Laboratory data

CaC6 (R-3m, calorimetric) by measurement -> Debye temperature 598 K
LuInNi4 (F-43m, calorimetric) by measurement -> Debye temperature 295 K
Re0.15Mo0.85 (Im-3m, calorimetric) by measurement -> Debye temperature 436.2 K
V0.31Nb0.69 (Im-3m, calorimetric) by measurement -> Debye temperature 285 K
RhGe (Pnma, ceramic, orthorhombic MnP-type, calorimetric) by measurement -> Debye temperature 303 K
UPt3 (P63/mmc, elastic) by measurement -> Debye temperature 217 K
Bi2Te3 (R-3m, elastic) by measurement -> Debye temperature 164 K
Pb1.8Bi0.2Pd (I4/mcm, calorimetric) by measurement -> Debye temperature 158.7 K